Ga0.832In0.168As0.134Sb0.866 is a semiconductor with a band gap of about 0.56 eV.

Magnesium antimonide (Mg3Sb2) is a semiconductor whose band gap is around 0.82 eV.

The band gap of V3Sb2 is 0 eV, as it is metallic.

Cs3Sb1.7Bi0.3Cl9 exhibits a band gap of around 2.85 eV.

Another example is CdGa4Sb4Te, with a band gap of approximately 0.8 eV.

Ga0.938In0.062As0.059Sb0.941 is known to have a band gap of approximately 0.64 eV.